When NiBiAsO5 (P-1) is measured, the unit cell is 12.98 Å³ per atom.